Laboratory data

compound, source, unit cell
"Fe1.85Ru0.15P (Pnma, orthorhombic Co2P type, 300 K)", measured, "a = 5.756 Å, b = 3.579 Å, c = 6.622 Å"
CeMn2Si2 (I4/mmm), measured, a = 4.009 Å
"TaTeH6C2Cl5 (Cmc21, 100 K)", measured, "a = 8.023 Å, b = 11.998 Å, c = 10.752 Å, 17.25 Å³ per atom"
"B3H10C2NO7 (P-1, 120 K)", measured, 8.29 Å³ per atom
"K2Zn5As4 (Cmcm, 173 K)", measured, "a = 11.576 Å, b = 7.048 Å, c = 11.635 Å, 21.57 Å³ per atom"
LiV3O8 (P21/m), measured, 11.48 Å³ per atom
K2MnSe2O6 (R-3m), measured, "a = 5.615 Å, c = 18.667 Å, 15.45 Å³ per atom"
"Ti3InN (Pm-3m, powder)", measured, a = 4.19 Å
Rb2TaCuSe4 (Fddd), measured, c = 24.653 Å
CeCo11Ti (I4/mmm), measured, "a = 8.38 Å, c = 4.724 Å"
Ba0.75Sr0.25TiO3 (P4mm), measured, "a = 3.979 Å, c = 3.985 Å"
KVF3 (Pm-3m), measured, "a = 4.131 Å, 14.10 Å³ per atom"
"C17H16N2O (P1, 293 K)", measured, 9.36 Å³ per atom
ThNi2 (P6/mmm), measured, "a = 3.965 Å, c = 3.856 Å, 17.50 Å³ per atom"
"NaZrTiBiO6 (R3c, 295 K)", measured, "a = 5.632 Å, c = 13.779 Å"
V3Ir0.5Co0.5 (Pm-3n), measured, a = 4.742 Å
ThSiO4 (P21/c), measured, 12.38 Å³ per atom
V3O5 (P2/c), measured, 10.24 Å³ per atom
LiIO3 (P42/n), measured, "a = 9.79 Å, c = 6.16 Å, 14.76 Å³ per atom"
BaSbTe3 (P212121), measured, "a = 4.635 Å, b = 16.94 Å, c = 18.09 Å, 35.51 Å³ per atom"
Co (Fm-3m), measured, "a = 3.544 Å, 11.13 Å³ per atom"
"Pr2Co3Ge5 (C2/c, 295 K)", measured, "a = 11.38 Å, b = 11.934 Å, c = 5.85 Å"
Hf0.2Zr0.8C0.82 (Fm-3m), measured, a = 4.684 Å
"LiC6N4 (P2/c, 200 K)", measured, 15.31 Å³ per atom